The forbidden gap is 0 eV for CeRu3Si2, 2.6 eV for Si6O3H6, 0 eV for Na3Si17, 6.6 eV for lutetium oxyorthosilicate (Lu2SiO5), 0 eV for triuranium disilicide (U3Si2), 0 eV for Ir4Si10Y5, 6.69 eV for yttrium orthosilicate (Y2SiO5), 0.6 eV for Mn4Si7, 2.63 eV for AgGaSiSe4 and 0 eV for PrPt3Si.